The bandgap in Cu0.65Ga0.615Ge0.375S2 amounts to approximately 2.36 eV.

The conduction band of Er₃GaS₆ lies around 3.08 eV above its valence band.